Band gap
- Ag₂In₂SiSe₆: 1.68 eV
- Ga0.2In1.8Se3: 1.98 eV